LaZn11 is a metal, with no energy gap.

LaY is a metal, with no energy gap.